Table 5. Energy gap of some solids
Material	$E_g$ (eV)
LaRh3	0
RhAsSb	0.4
Ru2Sc	0
ruthenium monosilicide (RuSi)	0.26